In the laboratory, AgBiI4 (Fd-3m) shows a unit cell of a = 12.22 Å.
In the laboratory, K6Fe2O5 (C2/m) shows a unit cell of a = 6.91 Å, b = 11.43 Å, c = 6.66 Å.
According to lab measurements, NdGaO3 (Pna21) has a unit cell of a = 5.5 Å, b = 5.44 Å, c = 7.71 Å, 11.5 Å³ per atom.
In the laboratory, MnP4 (P-1) shows a unit cell of a = 5.86 Å, b = 5.1 Å, c = 5.84 Å.
In the laboratory, CaSn2Ir (Cmcm) shows a unit cell of a = 4.29 Å, b = 10.79 Å, c = 7.59 Å.
According to lab measurements, PuNi4 (C2/m) has a unit cell of 13.9 Å³ per atom.
In the laboratory, TbMg3 (Fm-3m) shows a unit cell of a = 7.3 Å, 24.3 Å³ per atom.
In the laboratory, BaZnGaF7 (P21/c, 295 K) shows a unit cell of 13.1 Å³ per atom.
According to lab measurements, YbMnGe (P-62m) has a unit cell of a = 6.91 Å, c = 4.17 Å, 19.2 Å³ per atom.
According to lab measurements, NaAlSi2O6 (C2/c, 268 K) has a unit cell of 10.0 Å³ per atom.
According to lab measurements, Pr2Al19Co6 (C2/m) has a unit cell of 15.8 Å³ per atom.
In the laboratory, TbSO4F (Pnma, powder) shows a unit cell of a = 8.38 Å, b = 6.99 Å, c = 6.42 Å.